Table 4. Gap of some solids
Material	$E_g$ (eV)
KPAuSe₃	1.93
Gd₄O₄Se₃	1.46
Tl₄GeSe₄	1.6
CsCuPSe₃	2.44
Al0.9In1.1Se3	2.3
MnPSe₃	2.27
CsCdSmSe₃	2.47
Al₂Se₃	3.1
Cu₂CdSnSe₄	0.94
Ga0.6In1.4Se3	2.09